Another example is Ba2AlSbS5, with a band gap of approximately 2.57 eV.

The band gap of BaCuSeF is around 3.0 eV.